For NaBa₄Ge₃S₁₀Cl, Eg = 3.49 eV.

With a band gap of 2.64 eV, BGSe is a semiconductor.

Eg(BaZr0.92Fe0.08O3) = 3.2 eV.

Ba₃NaN has a band gap of 0 eV. It is a metal.

Ba₈Si₄₆ is metallic, so its band gap is 0 eV.

The band gap of CsBa₂Nb₃O₁₀ is approximately 3.25 eV.